Laboratory data

Mg2Si (Fm-3m, polycrystal, 295 K) by measurement -> Grüneisen parameter 1.2
V (Im-3m, 295 K) by measurement -> Grüneisen parameter 1.3